Ba0.35Sr0.65Si2
Band gap: 1.15 eV

B6Si
Band gap: 0.5 eV

calcium disilicide
Band gap: 0 eV

YbPd2Si2
Band gap: 0 eV